Bandgap
- MnCdTe2: 2.1 eV
- Cu2CdGeS4: 2.05 eV
- CdSe: 1.74 eV
- Li2CdSnSe4: 2.2 eV
- Cd12Ge17B8O58: 4.27 eV
- Cd0.877Zn0.123Te: 1.58 eV